Values from experiment

| formula | value [cm-1/%], experimental |
|---|---|
| C (P63/mmc, monolayer, monolayer graphene): uniaxial strain coefficient (not pressure) of G+, compression near zero strain, per % of compressive strain magnitude | 10.1 |
| C (P63/mmc, few layer, 2 layers, Bernal (AB) stacked bilayer): G peak shift per percent equibiaxial strain (strain, not pressure, coefficient) | -57.2 |
| C (P63/mmc, few layer, 2 layers, Bernal (AB) stacked bilayer): G+ sub-band shift per percent uniaxial tensile strain (not pressure) | -9.9 |
| P (Cmce, few layer, black phosphorus (orthorhombic, puckered layers)): uniaxial strain coefficient (not pressure), Ag1, zigzag tensile, magnitude | 0.56 |